RuS1.96 is a semiconductor. Its energy gap is 1.38 eV. LaRu₄P₁₂ is a metal (E_g = 0 eV).